Values from experiment

- ZnTe (F-43m): positron lifetime (experimental) 266 ps
- Sb2Se3 (Pnma, by positron annihilation lifetime spectroscopy, on a single crystal lightly doped with tin): positron lifetime (experimental) 261 ps
- HgTe (F-43m): positron lifetime (experimental) 274 ps
- Ge (Fd-3m): positron lifetime (experimental) 228 ps